BaBiSe₃ is a semiconductor. Its energy gap is 0.9 eV. The energy gap of Bi₂O₂(OH)(NO₃) is 3.24 eV. CoBi₃ has an energy gap of 0 eV. It is a metal. Another example is Ca₅Bi₂(NH)₂, with an energy gap of 0.94 eV.